Researchers measured Tl2TeMo2P2O14 (Pbcn) and found that its unit cell is a = 12.5 Å, b = 8.91 Å, c = 11.3 Å, 15.0 Å³ per atom.
Researchers measured H4SNO4 (P21/c, 118 K) and found that its unit cell is 9.4 Å³ per atom.
When Mg2Mn(PO4)2 (P21/c, powder) is measured, the unit cell is a = 5.11 Å.
When RbInP2O7 (P21/c, 293 K) is measured, the unit cell is 14.7 Å³ per atom.